La2TeO6 has a wider band gap (4.3 eV) than La2S3 (2.8 eV).

LaMnPO is known to have a band gap of approximately 1.0 eV.

For La3Sn5, the band gap is zero.

What is the band gap of La2IOs2? It has none, as it is a metal.

Take the band gap of La3WO6Cl3 to be 3.84 eV.